Experiments find that Gd2PdGe3 (P6/mmm) has a unit cell of a = 4.21 Å, c = 4.05 Å.
Experiments find that Dy2AlGe2 (P4/mbm, 295 K) has a unit cell of a = 7.02 Å, c = 4.29 Å, 21.1 Å³ per atom.
Experiment gives Mn0.996Fe0.003Mg0.001CO3 (R-3c) a unit cell of a = 4.78 Å, c = 15.67 Å.
Experiment gives PrNi4Ga (P6/mmm, powder, hexagonal CaCu5 type, 300 K) a unit cell of a = 5.02 Å, c = 4.06 Å.
Experiments find that LaH9S2O12 (P21/c) has a unit cell of 10.2 Å³ per atom.
Experiment gives K2SnH2Cl4O (Pnma, 100 K) a unit cell of a = 11.92 Å, b = 9.08 Å, c = 8.17 Å, 22.1 Å³ per atom.
Experiments find that RbMnTe2 (I-4m2) has a unit cell of a = 4.54 Å, c = 15.05 Å.
Experiment gives Sr14Al8Ge3 (R-3) a unit cell of a = 11.97 Å, c = 40.1 Å, 33.2 Å³ per atom.
Experiment gives V2Zn3O8 (Cmce, powder) a unit cell of a = 6.11 Å, b = 11.53 Å, c = 8.3 Å.
Experiments find that CaCu3Ti4O12 (Im-3, powder, cubic A-site-ordered perovskite, 100 K) has a unit cell of a = 7.38 Å.
Experiment gives Y1.888Yb0.112O3 (Ia-3) a unit cell of a = 10.59 Å.
Experiment gives KAuS (Cmcm) a unit cell of a = 6.3 Å, b = 7.85 Å, c = 6.52 Å, 26.9 Å³ per atom.
Experiment gives Na2LiAlP2 (Cmce) a unit cell of a = 11.57 Å, b = 13.59 Å, c = 5.8 Å, 19.0 Å³ per atom.
Experiments find that Na2UMo2O10 (P212121) has a unit cell of a = 7.23 Å, b = 11.32 Å, c = 12.01 Å, 16.4 Å³ per atom.
Experiment gives LaLiGe2 (Pnma, 200 K) a unit cell of c = 10.88 Å.
Experiments find that NdP5O14 (P21/c, 350 K) has a unit cell of 12.9 Å³ per atom.